AgF2 is a semiconductor. Its band gap is around 2.2 eV. It takes 9.0 eV to lift an electron across the band gap of MnF2.